CsPbBr2.1Cl0.9's energy gap is 2.47 eV.

How wide is the energy gap in KBr? It's about 7.4 eV.

The energy gap in RbPb2Br4I amounts to 2.94 eV.

Consider Ba1.812H2.618Br, which has an energy gap of approximately 3.1 eV.

For CuAlBrCl3, $E_g$ = 4.39 eV.

PbSbO2Br has a 2.67 eV energy gap.